Values from experiment

## SrF2 (Fm-3m, 295 K)
Experimental results
thermal conductivity: 8 W/(m K)

## PbS (Fm-3m, subtracted, 300 K)
Experimental results
thermal conductivity: 3 W/(m K)

## Ca0.4045Sr0.3364Ba0.2591F2 (Fm-3m, 300 K)
Experimental results
thermal conductivity: 1.58 W/(m K)

## Y3Al5O12 (Ia-3d, 295 K)
Experimental results
thermal conductivity: 10.1 W/(m K)

## Gd2Zr2O7 (Fm-3m, 98.25% dense, 295 K)
Experimental results
thermal conductivity: 1.87 W/(m K)

## Mg3Sb2 (P-3m1, in the basal plane, 300 K)
Experimental results
thermal conductivity: 1.55 W/(m K)

## CuBr (F-43m, 295 K)
Experimental results
thermal conductivity: 1.25 W/(m K)

## AlVFe2 (Fm-3m, polycrystal, subtracted, 300 K)
Experimental results
thermal conductivity: 26 W/(m K)